{"formula": "Al2O3 (R-3c): Share of implanted Er atoms that sit on displaced free octahedral sites of sapphire (20% are on tetrahedral sites and 10% on random sites)", "source": "lab-measured", "value [% of Er atoms]": 70}